| Compound | Eg (eV) |
|---|---|
| Tl3TaS4 | 2.6 |
| Cr2S3 | 0.9 |
| PdS2 | 0.7 |
| La3GaS5O | 2.3 |